The band gap of InAs0.66P0.34 (0.7 eV) is narrower than that of InI3 (P21/c) (2.71 eV). How wide is the band gap in Ba3ScInO5Cu2S2? It's around 2.41 eV. InAs0.4Sb0.6 is characterized by a band gap of 0.1 eV. Going from In0.14Ga0.86Sb to Zn4In2S7, the band gap rises from 0.55 eV to 2.79 eV. In2Ge2O7 is known to have a band gap of around 4.43 eV. Take the band gap of CuInTe2 to be approximately 0.95 eV. In4S5 is a semiconductor. Its band gap is around 0.9 eV. With a band gap of 2.3 eV, Al1.04In0.96P2 is a semiconductor.